Energy gap
- SrSn0.8Al0.2O3: 4.0 eV
- Sr5Nb4O15: 4.04 eV
- Y0.667Cu3Ti4O12: 1.8 eV
- NH4Be2BO3F2: 8.12 eV
- copper divanadate (Cu2V2O7): 2.2 eV
- europium(II) orthosilicate: 2.5 eV
- NaAl(MoO4)2: 4.5 eV
- LiTa3(Bi2O7)2: 3.5 eV
- Bi2InNbO7: 2.7 eV
- NdHfO2N: 3.4 eV